Ge0.8Si0.2 ($E_g$ = 0.86 eV) is a semiconductor.

GeS2 has a forbidden gap of approximately 3.4 eV.

Sr2FeGe2S6O is characterized by a forbidden gap of about 2.24 eV.

It takes about 0.78 eV to lift an electron across the forbidden gap of Cu2GeSe3.

Na2SrGeS4 has a forbidden gap of 3.8 eV.

Consider Ag8GeTe6, which has a forbidden gap of around 0.43 eV.

The conduction band of Pb5Ge3O11 lies 3.2 eV above its valence band.

GeS0.79Se0.21's forbidden gap is 1.49 eV.

The forbidden gap in ZnGeN2 amounts to about 3.3 eV.

With a forbidden gap of around 0.7 eV, Si0.046Ge0.945Sn0.009 is a semiconductor.